Rb2Cr3As3 is a metal ($E_g$ = 0 eV). Rb2TeI6 has a forbidden gap of 1.43 eV. The forbidden gap of Rb3Cu8S6 is 0 eV, as it is metallic. The forbidden gap of RbCl is about 8.29 eV. Pu2C3 is a metal, with no forbidden gap. PuAl2 has no forbidden gap: it is a metal. Pu is a metal, with no forbidden gap. The conduction band of Pu3S4 lies 0.5 eV above its valence band. PuS has a forbidden gap of about 0.24 eV. Consider Pu2TeO2, which has a forbidden gap of 0.65 eV.